BaZnSnS₄ has a wider band gap (3.25 eV) than CsZnErTe₃ (2.12 eV). It takes 4.07 eV to lift an electron across the band gap of Li₂ZnGeS₄. ZnCaOS and Sr2Ni0.6Zn0.4TeO6 have band gaps of 3.7 and 3.8 eV, respectively. Cd0.908Zn0.092Te (E_g = 1.56 eV) is a semiconductor.